Experiments find that TbRhIn5 (P4/mmm, by resonant x-ray magnetic diffraction, on a single crystal) has a Néel temperature of 46 K.
Experiment gives O7Ru2Sm2 (Fd-3m, roughly, of the Ru moments, by muon spin relaxation, on a polycrystal, for Ru) a Néel temperature of 127 K.
Experiments find that Ge2LuMn2 (I4/mmm) has a Néel temperature of 453 K.
Experiments find that Na3Fe(PO4)2 (C2/c, roughly, by heat capacity and susceptibility, on a polycrystal) has a Néel temperature of 10 K.